Ca3Ge13Rh4 has no gap: it is a metal. Ca2SnO4 is characterized by a gap of 5.05 eV. The valence and conduction bands of Ca3WO6 are separated by 3.6 eV. The gap of CaCd2P2 is around 1.58 eV.